Reported measurements

composition	highest zone-centre phonon (measured) [cm⁻¹]
Fe2CoO4 (Fd-3m, 295 K)	695
BaTiO3 (P4mm, powder, tetragonal perovskite, 300 K)	518
GaTe (P63/mmc, by Raman spectroscopy, on a film)	287
K2ZnGeO4 (Pca21, powder)	802
Lu2(CN2)3 (R-3c)	2080
Lu2O3 (Ia-3)	612
CsO2 (I4/mmm)	1140
Ni3S2 (R32)	351
Sb2Se3 (Pnma, orthorhombic Pbnm)	213
Nb2O2F3 (C2/c, 90 K)	786